What is the gap of Ga2.25As0.75Se2.25? It is about 1.7 eV.

The gap of YbMo₆Se₈ is 0 eV, as it is metallic.

Cu₃YSe₃ is a semiconductor. Its gap is about 0.88 eV.

Eg(Cs₂MgGe₃Se₈) = 2.04 eV.

For CsCu₅Se₃, Eg = 1.4 eV.

How wide is the gap in Cu₂BaSiSe₄? It's 2.62 eV.

Na₄SnSe₄ exhibits a gap of 2.17 eV.

K₂ZnSe₂ is a wide-gap material with a gap of around 3.4 eV.

What is the gap of Cs₅P₅Se₁₂? It is 2.17 eV.

With a gap of 0.84 eV, HgCr₂Se₄ is a semiconductor.